Reported measurements

compound & method & band gap [eV] \\
\hline
GaCuSe2 (I-42d, film, Photoreflectance, 77 K) & experiment & 1.7 \\